With a band gap of about 3.6 eV, KTiNbO5 is a wide-gap material.

Co(SbO3)2 exhibits a band gap of 1.82 eV.

Cobalt titanate is a semiconductor. Its band gap is 2.25 eV.

For PrZnAsO, the band gap is 1.9 eV.

Ytterbium vanadate (YbVO4) (Eg = 3.79 eV) is a wide-gap material.

BT2 exhibits a band gap of around 3.4 eV.